The bandgap is 2.95 eV for Sr2ScO3CuSe, 3.6 eV for KTa0.5Nb0.5O3, 0 eV for MnTa3S6, 2.4 eV for TaIrSn, 0 eV for CrTa3S6 and 0 eV for NiTa3S6.